It takes 2.22 eV to lift an electron across the forbidden gap of Cu6PS5Cl.

For YbCuGe, the forbidden gap is zero.

Cu2CdGeS2.4Se1.6 has a 1.75 eV forbidden gap.

The valence and conduction bands of La5Cu6.33O4S7 are separated by around 2.0 eV.